## InSb (F-43m, 300 K)
Measured results
elastic constant C44: 30.2 GPa

## SiO2 (P3221, at 303 K, by resonant ultrasound spectroscopy, on single crystals)
Measured results
elastic constant C44: 58.1 GPa

## MoSe2 (P63/mmc)
Measured results
elastic constant C44: 18.8 GPa

## KBr (Fm-3m, 3 K)
Measured results
elastic constant C44: 5.11 GPa

## Ga2O3 (C2/m)
Measured results
elastic constant C44: 47.1 GPa

## Zn0.74Fe0.18Mg0.08Al1.99O4 (Fd-3m)
Measured results
elastic constant C44: 146 GPa

## K3NaCr2O8 (P-3m1, 295 K)
Measured results
elastic constant C44: 15.1 GPa

## Gd (P63/mmc, 295 K)
Measured results
elastic constant C44: 20.75 GPa

## ZrC0.94 (Fm-3m, 300 K)
Measured results
elastic constant C44: 159 GPa

## Cu2O (Pn-3m, 293 K)
Measured results
elastic constant C44: 12.14 GPa

## CoAl2O4 (Fd-3m)
Measured results
elastic constant C44: 138.6 GPa

## UO2 (Fm-3m, 300 K)
Measured results
elastic constant C44: 64.1 GPa

## ThO2 (Fm-3m, fluorite, 300 K)
Measured results
elastic constant C44: 79.7 GPa

## Ar (Fm-3m, 82 K)
Measured results
elastic constant C44: 1.17 GPa

## CaWO4 (I41/a, 4.2 K)
Measured results
elastic constant C44: 35.6 GPa

## MgF2 (P42/mnm, 300 K)
Measured results
elastic constant C44: 56.64 GPa